Q: What unit cell has been measured for Al2CoNi (Pm-3m)?
A: a = 2.871 Å.

Q: What unit cell has been measured for C12F3I3 (P-1, 150 K)?
A: a = 4.592 Å, b = 9.124 Å, c = 17.066 Å.

Task: give the experimental result for Zn0.25Fe2.75O4 (Fd-3m).
Answer: unit cell a = 8.427 Å

Task: give the experimental result for In1.96Yb0.04O3 (Ia-3, doped, cubic bixbyite).
Answer: unit cell a = 10.12 Å

Task: give the experimental result for CoRh (Fm-3m).
Answer: unit cell a = 3.67 Å

Q: What unit cell has been measured for C18H13N3O3 (P21/c, 293 K)?
A: b = 6.488 Å.

Task: give the experimental result for Ag (Fm-3m, film, 46 nm).
Answer: unit cell a = 4.088 Å

Q: What unit cell has been measured for LiGeBO4 (I-4)?
A: a = 4.502 Å, c = 6.901 Å, 9.99 Å³ per atom.

Q: What unit cell has been measured for CsGdCdSe3 (Cmcm, 153 K)?
A: a = 4.278 Å, b = 15.832 Å, c = 11.155 Å, 31.48 Å³ per atom.

Q: What unit cell has been measured for Mn3B7BrO13 (Pca21)?
A: a = 8.71 Å, b = 8.686 Å, c = 12.314 Å, 9.70 Å³ per atom.

Task: give the experimental result for C3H3AsNCl2 (P-1, 293 K).
Answer: unit cell 15.34 Å³ per atom

Q: What unit cell has been measured for AgIn5S8 (Fd-3m, polycrystal)?
A: a = 10.822 Å.

Q: What unit cell has been measured for PrNi9Si4 (I4/mcm, powder)?
A: c = 11.486 Å.

Task: give the experimental result for CsTmS2 (P63/mmc).
Answer: unit cell c = 15.959 Å

Q: What unit cell has been measured for TeH2NF5 (P21, 160 K)?
A: a = 5.163 Å, b = 9.083 Å, c = 5.262 Å.

Q: What unit cell has been measured for CuNiSb2 (P-3m1)?
A: a = 4.051 Å, c = 5.138 Å, 18.26 Å³ per atom.

Q: What unit cell has been measured for C2H6O4N5Cl (P-1, 150 K)?
A: 9.80 Å³ per atom.

Task: give the experimental result for SrP2H6O9 (P-1).
Answer: unit cell 10.60 Å³ per atom

Q: What unit cell has been measured for C12H4O2S5 (P-1, 100 K)?
A: 13.10 Å³ per atom.

Task: give the experimental result for V5B6 (Cmmm).
Answer: unit cell c = 3.058 Å

Task: give the experimental result for C6H2O2NBr3 (C2/c, 297 K).
Answer: unit cell 16.36 Å³ per atom

Task: give the experimental result for Na2Ca0.004SO4 (Fddd, 298 K).
Answer: unit cell b = 9.823 Å

Task: give the experimental result for K2LaCl5 (Pnma, 293 K).
Answer: unit cell a = 12.74 Å, b = 8.864 Å, c = 8.017 Å, 28.29 Å³ per atom

Task: give the experimental result for Sr2NF (Fd-3m).
Answer: unit cell a = 10.765 Å

Task: give the experimental result for Li10N3Br (P-6m2, powder).
Answer: unit cell a = 7.416 Å, c = 3.865 Å

Q: What unit cell has been measured for C7H11N3O (P21/m, 123 K)?
A: 9.08 Å³ per atom.

Q: What unit cell has been measured for Ca2AsClO4 (Pbcm)?
A: a = 6.318 Å, b = 7.108 Å, c = 11.058 Å, 15.52 Å³ per atom.

Q: What unit cell has been measured for TmSF (P63/mmc, powder)?
A: a = 4.004 Å, c = 16.538 Å.

Task: give the experimental result for Ce2Zn17 (R-3m).
Answer: unit cell a = 9.091 Å, c = 13.285 Å

Task: give the experimental result for BaMn2Ge2 (I4/mmm).
Answer: unit cell a = 4.47 Å, c = 10.99 Å

Q: What unit cell has been measured for RbCd(NO2)3 (R3, powder, 295 K)?
A: c = 9.236 Å.

Task: give the experimental result for Na2C2H6N8O7 (C2, 153 K).
Answer: unit cell a = 8.85 Å, b = 12.469 Å, c = 6.081 Å